Bandgap
- ScV0.2P0.8O4: 4.18 eV
- ScNb(PbO3)2: 3.2 eV
- PtSc: 0 eV
- Sr4Sc2O6Ni2P2: 0 eV
- CsSc(SeO3)2: 5.2 eV
- ZnSc2S4: 2.1 eV
- GdScS3: 2.1 eV
- Sr2ScO3CuS: 3.17 eV
- B12Sc: 0 eV
- scandium monophosphide: 1.1 eV